| Crystal | E_g (eV) |
|---|---|
| Cd0.5Ca0.5O | 2.83 |
| Zn4B6O13 | 5.8 |
| Pb2Se2O7 | 3.49 |
| Tl2Mn2O7 | 1.6 |